The forbidden gap is 2.36 eV for Cs₂InAgBr₆, 2.28 eV for CdIn₂S₄, 0.89 eV for In2Cu0.9AgTe4, 0.48 eV for In0.93Ga0.07As, 1.15 eV for Cd(InTe₂)₂, 0 eV for Ir₂Y, 0 eV for Ge₅Ir₃Y₂, 0.26 eV for La₂CoIrO₆, 0 eV for ThIr and 0.15 eV for CuIr₂S₄.